- TiSe2 (P-3m1): Ordering temperature of the commensurate 2x2x2 charge-density wave in TiSe1.86S0.14 (7% of Se replaced by S), +/- 6 K, against 203 K in pure TiSe2: value (measured) 198 K
- Nb3Rh (Pm-3n): Superconducting transition temperature with Au in place of 10% of the Rh, against 2.64 K in pure Nb3Rh: value (measured) 2.7 K
- Cu3Au (Pm-3m): Spin-glass freezing temperature of atomically ordered Cu3Au with 1 at.% Mn, (Cu3Au)0.99Mn0.01, Mn site not determined (preliminary result): value (measured) 6.2 K
- BaTiO3 (P4mm, film): Ferroelectric ordering (Curie) temperature of a (001) superlattice of 6 unit cells of BaTiO3 and 6 of SrTiO3, coherently strained to SrTiO3; uncertainty 28 K: value (measured) 647 K
- InAgSe2 (I-42d): Temperature of the solid-state polymorphic transformation of bulk AgInSe2, below its 1060 K melting point; usually ascribed to loss of the chalcopyrite Ag/In order on heating, though the source does not name the high-temperature structure: value (measured) 968 K
- Ca3MnCoO6 (R-3c, polycrystal): Antiferromagnetic ordering (Neel) temperature of stoichiometric Ca3CoMnO6 with no excess Co on the Mn sites, the reference for Co-rich Ca3Co1+xMn1-xO6: value (measured) 13 K
- CrGeTe3 (R-3, film): Rise of the ferromagnetic Curie temperature (± 0.6 K; strained minus unstrained) on adding 0.026% in-plane tensile strain to a suspended membrane by electrostatic force: value (measured) 2.5 K
- PtSe2 (P-3m1, nanostructure, 6 layers): Néel temperature (antiferromagnetic order, inferred from magnetoresistance hysteresis) of six-layer PtSe2 with about 5.5% of its Pt replaced by Fe, gated at +70 V to 7.2e13 holes per cm2: value (measured) 55 K